NiSc2 is a metal (E_g = 0 eV).

For scandium monosulfide (ScS), the bandgap is zero.

Scandium(III) oxide has a wider bandgap (6.0 eV) than Ba2ScSbO6 (4.2 eV).

Cerium scandate and Mg(ScS2)2 have bandgaps of 2.91 and 3.0 eV, respectively.